Table 4. Bandgap of some solids
Material	Eg (eV)
C16H22Cl6F2N2Sn	4.24
Mg2PN3	5.0
Ca3N2	1.55
Zn0.24Ga0.76N0.76O0.24	2.78